The band gap in Bi2Pd(SeO3)4 amounts to approximately 2.06 eV.

In0.8Ga1.2HgSe4's band gap is 1.89 eV.